Values from experiment

- ScVO4 (I41/amd, powder): unit cell (measured) a = 6.8 Å, c = 6.153 Å
- Cu3Sb0.96P0.04S4 (I-42m): unit cell (measured) a = 5.382 Å, c = 10.734 Å
- MgH26C6S2N2O14 (C2/c, 298 K): unit cell (measured) 8.60 Å³ per atom
- YPt3 (Pm-3m): unit cell (measured) a = 4.076 Å, 16.93 Å³ per atom